Ca₂Sb₂O₇
Energy gap: 4.02 eV

Ca6Sb0.94Bi1.06N2
Energy gap: 1.1 eV